Values from experiment

By experiment, one obtains for C9H5FNO2 (P-1, 293 K) a unit cell of 10.92 Å³ per atom.

By experiment, one obtains for CeB2C2 (P4/mbm) a unit cell of a = 5.396 Å, c = 3.844 Å, 11.19 Å³ per atom.

By experiment, one obtains for ZnC6N10H8S2 (P-1, 295 K) a unit cell of 12.25 Å³ per atom.

By experiment, one obtains for LuHoV2O8 (I41/amd) a unit cell of a = 7.075 Å, c = 6.263 Å.

By experiment, one obtains for LaTiO3 (Pnma, polycrystal) a unit cell of c = 5.629 Å.

Measurements on GdHTe (P-6m2) yield a unit cell of c = 4.205 Å.

Measurements on K2SO4 (Pnma, 15 K) yield a unit cell of a = 7.422 Å, b = 5.723 Å, c = 9.998 Å, 15.17 Å³ per atom.

Measurements on Gd2O3 (C2/m, powder, monoclinic) yield a unit cell of a = 14.07 Å, b = 3.57 Å, c = 8.75 Å.

Measurements on YTiFe11 (I4/mmm) yield a unit cell of c = 4.789 Å.

Measurements on CeLaRhSi3 (P63/mmc, AlB2-derived hexagonal) yield a unit cell of a = 8.25 Å, c = 8.546 Å.

By experiment, one obtains for SmMnSi (P4/nmm, polycrystal) a unit cell of a = 4.044 Å, c = 7.159 Å.

By experiment, one obtains for CuInS1.7Se0.3 (I-42d, nanostructure) a unit cell of a = 5.57 Å, c = 11.1 Å.

Measurements on LiIn(WO4)2 (C2/c, powder, 293 K) yield a unit cell of a = 9.581 Å, b = 11.591 Å, c = 4.957 Å.

By experiment, one obtains for Cu3Sb0.98In0.02Se4 (I-42m, 99.2% dense) a unit cell of a = 5.654 Å, c = 11.253 Å.

Measurements on As (Cmce, orthorhombic black-phosphorus type) yield a unit cell of a = 3.64 Å, b = 11.09 Å, c = 4.46 Å.

By experiment, one obtains for LiH6NO6 (Cmcm) a unit cell of a = 6.802 Å, b = 12.713 Å, c = 5.999 Å, 9.26 Å³ per atom.